Eg(V5O9) = 0.2 eV.

The band gap in Lu0.5Yb0.5VO4 amounts to approximately 3.66 eV.

What is the band gap of MoVC? It has none, as it is a metal.

ScV0.4P0.6O4 has a 3.61 eV band gap.